Table 5. Forbidden gap of some solids
Material	Eg (eV)
Cs3Bi2Br4.48Cl4.52	2.78
CuAlBr₂Cl₂	4.39
table salt	8.7
Rb₄CuSb₂Cl₁₂	0.9
chlorate of potash	8.0
RbPb₂Cl₂Br₃	3.62